Experimental results

formula	value (measured) [meV]
TePb (Fm-3m): Approximate energy of the Al impurity level in Al-doped PbTe above the conduction-band minimum (positive = inside the conduction band), from optical measurements at low temperature; Al content not stated	300
InP (F-43m, nanostructure): Band gap of wurtzite InP minus that of zinc-blende InP, from the photocurrent edge at room temperature (1.42 eV against 1.34 eV); positive means the wurtzite gap is wider	80
SiC (P63mc, 6-layer polytype): Ionisation energy of the Ga acceptor on the cubic-like Si sites of 6H-SiC: acceptor level measured upward from the valence-band maximum, dilute Ga doping	333
Te (P3221): Binding energy of the shallow Bi acceptor in tellurium, measured upward from the valence band edge (approximate, dilute doping)	1.4
ZnSe (F-43m, film): Ionisation energy (±0.3 meV) of the dilute Li acceptor in unstrained ZnSe, the height of its level above the valence-band maximum	114.2
SiC (P63mc, 4-layer polytype): Thermal ionisation energy of the neutral sulfur double donor (0/+) in 4H-SiC, as depth below the conduction band edge; the deeper of two reported levels	520
FeSi (Pm-3m): Band gap of FeSi in the P2_13 (B20) structure rather than the CsCl type: the B20 phase's own transport gap, not a difference, from activated resistivity between 67 and 152 K	57.1
Sr(MnAs)2 (P-3m1): Activation energy of the in-plane resistivity of SrMn2As2 in its insulating antiferromagnetic state, fitted between 70 and 120 K (below the Néel temperature); a transport activation energy, not the band gap itself	85
InAs (F-43m): Ionisation energy of the Zn acceptor in InAs: height of its level above the valence band maximum (positive = inside the gap), as reported by Guseinov (1969, 1997)	25
ZnTe (F-43m): Hole binding energy of the dilute Li acceptor in ZnTe (level above the valence-band maximum)	58.3
WS2 (R3m, film, 1 layer): Spin-orbit splitting between the two empty in-gap states of a single neutral S vacancy in monolayer WS2 (upper state minus lower state)	252
MnTe (P63/mmc, polycrystal, 10 K): Magnon (spin-wave) gap opened at the zone centre of MnTe by a nominal 5% Li, at 10 K, from an error-function fit to the edge; the lowest magnon of undoped MnTe is ungapped	7.5
ZnSe (F-43m, film): Thermal activation energy for freeing excitons trapped at Te centres (mainly pairs) in ZnSe with 0.5% of the Se replaced by Te, from the quenching of their luminescence on warming; an electronic trapping energy, positive for bound	88
MnBi (P63/mmc, 5 K): Heisenberg exchange constant J1 in ferromagnetic MnBi between nearest Mn neighbours in adjacent Mn planes (2 neighbours along c, 3.055 A); H = sum over pairs of J Si.Sj, positive favours antiparallel spins	4.7
Ba3Cr2O8 (R-3m): Antiferromagnetic exchange constant within the Cr5+ dimers (positive = antiferromagnetic) from susceptibility, with 93% of the Ba replaced by Sr (Ba0.2Sr2.8Cr2O8): 4.79 meV, against earlier values of 2.17 meV for Ba3Cr2O8 and 5.34 meV for Sr3Cr2O8; the change with Sr content is not linear	4.79
InSe (R3m): Ionisation energy of the Si-related shallow donor in n-type InSe, as a depth below the conduction band edge (native donors give 17.6 meV in the same study)	18.8
FeRh (Pm-3m, film, 59 K): Energy (not a shift) of the highest peak in the Fe-projected phonon density of states of an antiferromagnetic (001) film under in-plane biaxial compression (c/a = 1.0057), at 59 K; the matching optical-branch maximum in unstrained bulk at room temperature is about 31 meV	31
AlN (P63mc, film): Approximate ionisation energy of the shallow (unrelaxed, non-DX) Si donor in wurtzite AlN, as depth below the conduction band edge; the donor is Si on the Al site, not on the N site	70
GaN (P63mc, nanostructure): Localisation energy of an exciton at the neutral Ge donor in GaN (positive: bound-exciton line lies below the free exciton)	9.5
SiC (F-43m): Ground-state ionisation energy of the acceptor formed by Al on a Si site in cubic 3C-SiC, i.e. its level above the valence-band maximum, at dilute doping	257
YbMnSb2 (P4/nmm, 5.5 K): Nearest-neighbour in-plane Mn-Mn exchange times spin, S*J1, fitted to spin waves of the C-type antiferromagnet (H = sum of J Si.Sj, each pair once; positive is antiferromagnetic)	28.1
WSe2 (P63/mmc, nanostructure, 1 layer, 1.7 K): Approximate energy by which the broad V-induced emission band (exciton bound to the V acceptor level) lies below the neutral exciton (positive = below) in monolayer WSe2 with nominally 0.3 to 1 at% V on W sites, at 1.7 K	160
SiC (R3m, 15-layer polytype, 77 K): Ionisation energy of the Al acceptor (level above the valence band top) in 15R-SiC, middle one of the three cubic-like sites; dilute Al, about 1e18 cm-3; uncertainty about 7 meV	230
CdTe (F-43m, film, 295 K): Decrease of the room-temperature band gap of CdTe (from 1.51 to 1.37 eV; positive means a narrower gap) on implanting 2 mol% O and pulsed-laser melting at 40 mJ/cm2. The fraction of Te sites taken by O was not measured; a band-anticrossing estimate puts it at no more than about 0.015	140